Lu₂SO₂
Gap: 4.48 eV

LuCu₂Si₂
Gap: 0 eV